formula	unit cell (measured)
Cu0.53Fe0.54Cr2.05Se4 (Fd-3m)	a = 10.379 Å
RbPr2CuS4 (Cmcm, 293 K)	a = 4.103 Å
C4H7ClCuNO (C2/m, 100 K)	10.60 Å³ per atom
AgInS2 (I-42d)	a = 5.829 Å
Fe(SbO2)2 (P42/mbc, powder, 300 K)	a = 8.596 Å, c = 5.91 Å
Ba0.04Pb0.96TiO3 (P4mm)	a = 3.905 Å, c = 4.126 Å
Nb3Pt0.7Au0.3 (Pm-3n)	a = 5.169 Å
Cs2NaVCl6 (Fm-3m, 296 K)	a = 10.35 Å, 27.72 Å³ per atom